For Mn0.55Zn0.45GeN2, E_g = 2.6 eV.

BeGeN2 possesses a bandgap of 4.9 eV.

With a bandgap of 0.62 eV, Ge30P16Te8 is a semiconductor.

RuGe exhibits a bandgap of 0.15 eV.